| formula | unit cell, experimental |
|---|---|
| KSi18C14O40 (P-6m2, 273 K) | a = 13.23 Å, c = 7.54 Å, 15.6 Å³ per atom |
| UGeTe (I4/mmm) | a = 4.11 Å, c = 17.6 Å |
| BN (R3m, 3-layer polytype, powder) | a = 2.5 Å, c = 10 Å |
| Mn3Pd7 (Fm-3m) | a = 3.91 Å |
| Ba2YbB2ClO6 (P21/m) | 15.7 Å³ per atom |
| Sr2Fe0.97Te0.89O6 (C2/m, 295 K) | b = 5.6 Å |
| H5C3SN2O4 (P-1, 223 K) | 10.1 Å³ per atom |
| H12C6NClO2 (P212121, 298 K) | a = 7.04 Å, b = 7.49 Å, c = 15.28 Å, 9.2 Å³ per atom |